Energy gap
- SmSF: 2.53 eV
- BaHf0.54Zr0.46S3: 1.94 eV
- dithulium trisulfide: 2.43 eV
- Hg₄BiS₂Cl₅: 2.52 eV